Ca0.95Mn0.05MoO4 possesses a bandgap of 3.76 eV. With a bandgap of 1.4 eV, MoWS4 is a semiconductor. Mo4P3 has no bandgap: it is a metal. Ga2Mo2C is a metal, with no bandgap.